Experimental results

By experiment, one obtains for NdSi2Ni2 (I4/mmm) a unit cell of a = 4.028 Å, c = 9.603 Å, 15.58 Å³ per atom.
By experiment, one obtains for Co (Fm-3m, 291 K) a unit cell of a = 3.544 Å, 11.13 Å³ per atom.
Measurements on H2CN2 (P21/c, 200 K) yield a unit cell of 10.23 Å³ per atom.
By experiment, one obtains for TaC0.93 (Fm-3m) a unit cell of a = 4.445 Å.
Measurements on GdIr2Si2 (I4/mmm) yield a unit cell of a = 4.06 Å, c = 9.93 Å.
By experiment, one obtains for H8C6SBr2O2 (P-1, 100 K) a unit cell of 12.26 Å³ per atom.
Measurements on HIO3 (P212121) yield a unit cell of a = 5.492 Å, b = 5.841 Å, c = 7.66 Å, 12.29 Å³ per atom.
By experiment, one obtains for Y3Ni2 (P41212) a unit cell of a = 7.104 Å, c = 36.597 Å, 23.09 Å³ per atom.
Measurements on IrSb2 (P21/c) yield a unit cell of a = 6.6 Å, b = 6.5 Å, c = 6.7 Å.
By experiment, one obtains for H4BrN (P-43m) a unit cell of a = 4 Å, 10.67 Å³ per atom.
Measurements on C7H8N2O4 (P-1, 294 K) yield a unit cell of 9.98 Å³ per atom.
Measurements on SrLi2SnS4 (I-42m, 296 K) yield a unit cell of a = 6.659 Å, c = 7.918 Å, 21.94 Å³ per atom.
By experiment, one obtains for K3LuP2O8 (P-3) a unit cell of a = 9.601 Å, c = 7.725 Å, 14.68 Å³ per atom.
By experiment, one obtains for Mo2C (Pbcn, powder) a unit cell of a = 4.731 Å.
By experiment, one obtains for H3CO3 (P21/c, 100 K) a unit cell of 8.83 Å³ per atom.
By experiment, one obtains for H4C6N3Cl (P21/c, 296 K) a unit cell of 11.92 Å³ per atom.